Measured properties

AgNO2 (Imm2, 298.15 K) by measurement -> standard entropy 128 J/(mol K)
SrS (Fm-3m, 298.15 K) by measurement -> standard entropy 68 J/(mol K)
Mn (P4132, 298.15 K) by measurement -> standard entropy 35 J/(mol K)
Bi4Te3 (R-3m, powder, 298 K) by measurement -> standard entropy 385 J/(mol K)